Some typical values of the gap are 0.25 eV for Ag2GeTe3, 2.63 eV for disilver dimolybdate, 1.73 eV for Ag2SrGeS4 and 0 eV for Y2AlGe3.